Reported measurements

- Ba2Fe4(SeS)3 (Pnma, for Fe, 1.5 K): ordered moment (measured) 2.8 μB
- HoBi (I4/mmm, for Ho): ordered moment (measured) 10.3 μB
- V2O3 (Ia-3, powder, cubic bixbyite, for V, 4 K): ordered moment (measured) 0.4 μB
- HoFe4Al8 (I4/mmm, for Fe): ordered moment (measured) 1 μB
- EuO0.96 (Fm-3m, film, 6.2 nm, for Eu, 5 K): ordered moment (measured) 7.08 μB
- CoPt (P4/mmm, on a powder, for Co): ordered moment (measured) 1.7 μB
- RbMnBi (P4/nmm, at 4.2 K, by neutron diffraction, on a powder, for Mn): ordered moment (measured) 4.24 μB
- Li2IrO3 (Fddd, for a moment that rotates on an ellipse, at 5.6 K, by neutron diffraction, on a powder, for Ir): ordered moment (measured) 0.47 μB
- PrRu2Si2 (I4/mmm, for Pr, 4.5 K): ordered moment (measured) 2.7 μB
- BaMnF4 (Cmc21, for Mn): ordered moment (measured) 4.8 μB
- CeAgGe (P63mc, powder, for Ce): ordered moment (measured) 1.6 μB
- Mn2O3 (Pbca, powder, for Mn, 2 K): ordered moment (measured) 4.2 μB
- Co3Sn2S2 (R-3m, rhombohedral shandite, for Co, 10 K): ordered moment (measured) 0.33 μB
- CoSbRh2 (I4/mmm, for Rh, 25 K): ordered moment (measured) 0.3 μB
- Ce2Te5 (Cmcm, at 1.7 K, by neutron diffraction, on a powder, on one Ce site, the other having almost none, for Ce): ordered moment (measured) 0.85 μB
- LuFe2 (Fd-3m, for Fe): ordered moment (measured) 1.67 μB